For germanium(IV) sulfide (GeS2), the bandgap is 3.4 eV.

SnS1.6Se0.4 has a 1.9 eV bandgap.

The bandgap of Cu2PbSiS4 is 1.69 eV.

Tin monosulfide (SnS) is characterized by a bandgap of around 1.08 eV.

Manganese thiophosphate is a semiconductor. Its bandgap is about 3.0 eV.

Sr3GeOS4 exhibits a bandgap of 4.1 eV.

Ti2S has a bandgap of 0 eV. It is a metal.

Another example is InGaS3, with a bandgap of about 2.73 eV.

Tl2Au4S3 possesses a bandgap of about 1.63 eV.

MgEr2S4 is known to have a bandgap of 2.38 eV.